Gap
- KPb2Br5: 4.12 eV
- Pb2As2S5: 1.64 eV
- CsPbBr2.4Cl0.6: 2.41 eV
- PbBi2Nb2O9: 2.88 eV